Experimental results

[experimental] C8H5N2 (P-1, 298 K): unit cell = 9.86 Å³ per atom
[experimental] Ti0.944Zr0.056O2 (I41/amd, nanostructure): unit cell = a = 3.792 Å, c = 9.518 Å
[experimental] V2P2PbO10 (P21/c): unit cell = 12.56 Å³ per atom
[experimental] Fe2.57Al0.22O4 (Fd-3m): unit cell = a = 8.349 Å
[experimental] CuInSe2 (I-42d, chalcopyrite, 300 K): unit cell = a = 5.783 Å, c = 11.618 Å
[experimental] Th2Zn (I4/mcm): unit cell = a = 7.6 Å
[experimental] SiC (R3m): unit cell = a = 3.079 Å, c = 211.543 Å, 10.34 Å³ per atom
[experimental] PrCo2P2 (I4/mmm, powder, 1.6 K): unit cell = c = 9.686 Å
[experimental] BaLiB9O15 (R3c): unit cell = a = 11.022 Å, c = 17.106 Å, 11.54 Å³ per atom
[experimental] GdTiSi (P4/nmm, powder): unit cell = a = 4.049 Å
[experimental] La9Sb5O5 (P4/n): unit cell = a = 10.415 Å, c = 9.34 Å, 26.66 Å³ per atom
[experimental] NpIr2 (Fd-3m): unit cell = a = 7.509 Å
[experimental] ScNiSn (Pnma): unit cell = a = 6.637 Å
[experimental] Fe2TiS4 (C2/m, powder, monoclinic Cr3S4 type, I2/m setting): unit cell = a = 5.969 Å, b = 3.426 Å, c = 11.269 Å
[experimental] BaTb2NiO5 (Immm): unit cell = a = 3.783 Å, b = 5.8 Å, c = 11.407 Å, 13.90 Å³ per atom
[experimental] Ba2Cu5F14 (C2/c): unit cell = 13.23 Å³ per atom
[experimental] NaAg2 (Fd-3m): unit cell = a = 7.923 Å, 20.72 Å³ per atom
[experimental] Fe2N0.658C0.262 (P-31m, 295 K): unit cell = a = 4.783 Å, c = 4.403 Å
[experimental] Mn3C (Pnma): unit cell = a = 5.08 Å, b = 6.772 Å, c = 4.53 Å
[experimental] TlTaSe3 (Pnma): unit cell = a = 9.554 Å, b = 3.624 Å, c = 14.727 Å
[experimental] Pb2Cl2C2O4 (C2/m, powder): unit cell = a = 5.941 Å, b = 5.871 Å, c = 9.421 Å
[experimental] LaNbO4 (C2/c): unit cell = a = 7.358 Å, b = 11.538 Å, c = 5.213 Å
[experimental] Pr2SiTeO4 (Pbcm): unit cell = a = 6.337 Å, b = 7.244 Å, c = 11.251 Å, 16.14 Å³ per atom
[experimental] La2Rh3Ga (R-3m, polycrystal): unit cell = a = 5.694 Å
[experimental] KCuUS3 (Cmcm, 293 K): unit cell = a = 3.971 Å
[experimental] DyCo4Al (P6/mmm, 295 K): unit cell = a = 4.99 Å, c = 4.028 Å
[experimental] OsF5 (P21/c): unit cell = 14.18 Å³ per atom
[experimental] C10H6F6N2O2 (P-1, 294 K): unit cell = a = 5.09 Å, b = 5.416 Å, c = 10.141 Å
[experimental] C10H6NO4 (P-1, 296 K): unit cell = 10.38 Å³ per atom
[experimental] NaAl(SO4)2 (C2/m, powder): unit cell = a = 7.901 Å, b = 5.003 Å, c = 7.12 Å
[experimental] CsTb2Ag3Se5 (Cmcm, 153 K): unit cell = a = 4.278 Å, b = 15.429 Å, c = 17.426 Å
[experimental] NaLuO2 (R-3m): unit cell = a = 3.352 Å, c = 16.53 Å